Experimental results

By experiment, one obtains for Li2.6As0.6Se0.4 (Fm-3m) a unit cell of a = 6.14 Å.
Measurements on KUCuS3 (Cmcm, 293 K) yield a unit cell of a = 3.971 Å, b = 13.894 Å, c = 10.29 Å, 23.66 Å³ per atom.